Band gap
- ThNi₂Al₃: 0 eV
- K₃Cu₃Th₂S₇: 2.49 eV
- AgTh₂: 0 eV
- ThSi₂: 0 eV
- Ir₂Th: 0 eV
- Th₃P₄: 0.43 eV